The valence and conduction bands of CuH3C4IN are separated by 2.28 eV.

It takes 2.92 eV to lift an electron across the gap of AgH3C4IN.